Laboratory data

Q: What direction of the moments has been measured for ErIr2Si2 (I4/mmm, of the Er moments, by neutron diffraction, for Er)?
A: in the basal plane.

Task: give the experimental result for MgV2O4 (Fd-3m, with a tilt of 8° from it, at a low temperature, by neutron diffraction, on a single crystal).
Answer: direction of the moments along [001]